formula, source, value [Å]
"Ta4GaSe8 (F-43m): Metal-metal distance within the tetrahedral cluster when all Ta is replaced by Nb (GaNb4Se8), up from 3.015 Å in GaTa4Se8", experimental, 3.051